What is the band gap of ZnIn2Te4? It is about 1.4 eV.

Cd0.9716Zn0.0284Te has a 1.53 eV band gap.